Reported measurements

ZrO2 (P42/nmc, powder): Decrease in the tetragonality c/(sqrt(2) a) of tetragonal ZrO2 for each 1 mol% YO1.5 (1% of Zr replaced by Y, with compensating oxygen vacancies); positive means the ratio falls, along a linear fit that starts from 1.02311 at zero Y by measurement -> value 0.001498 per mol% YO1.5